Take the band gap of Hg(CNO)2 to be 4.4 eV. Consider tellurium(IV) oxide, which has a band gap of approximately 3.8 eV.